Table 3. Energy gap of some solids
Material	Eg (eV)
Gd4Ti(SeO)4	0.38
Gd2SiO5	5.95
GdRh2Si2	0
Gd3Ga3Al2O12	5.96